Reported measurements

Task: give the experimental result for Cu3P (P-3c1).
Answer: unit cell a = 7.07 Å, c = 7.135 Å, 12.87 Å³ per atom

Task: give the experimental result for Pr3BWO9 (P63, powder, hexagonal breathing kagome).
Answer: unit cell a = 8.721 Å, c = 5.505 Å

Task: give the experimental result for Mg0.5Co0.5FeBO4 (Pnma, 296 K).
Answer: unit cell c = 9.39 Å

Q: What unit cell has been measured for CuAsPbS3 (Pmn21)?
A: a = 7.636 Å, b = 8.081 Å, c = 8.747 Å, 22.49 Å³ per atom.

Q: What unit cell has been measured for C7H8ClN3O4 (Cc, 100 K)?
A: 10.35 Å³ per atom.

Task: give the experimental result for Eu0.969Ba0.031O (Fm-3m, rock salt).
Answer: unit cell a = 5.156 Å

Task: give the experimental result for Ag2GeS3 (Cmc21, powder).
Answer: unit cell a = 11.79 Å, b = 7.075 Å, c = 6.342 Å

Task: give the experimental result for SrFeO3 (Pm-3m).
Answer: unit cell a = 3.85 Å

Task: give the experimental result for Li3PO4 (Pnma, powder).
Answer: unit cell c = 4.93 Å

Q: What unit cell has been measured for Ba3Ta2Cd0.982Ni0.018O9 (P-3m1)?
A: a = 5.862 Å, c = 7.233 Å.

Q: What unit cell has been measured for YbV4O8 (P21/c, 250 K)?
A: 10.67 Å³ per atom.

Q: What unit cell has been measured for Ca3.29Y0.71Bi3 (I-43d, cubic anti-Th3P4, 200 K)?
A: a = 9.573 Å.